The energy gap is 0 eV for Au0.5Pt0.5, 0 eV for Au, 0 eV for AuZn3, 2.22 eV for Rb3AuP2Se8, 0 eV for Ti3Au, 0.07 eV for Ce3Sb4Au3, 0 eV for YGeAu, 0 eV for Nb3Au, 0.77 eV for AuIn5Te8 and 0 eV for AlAu4.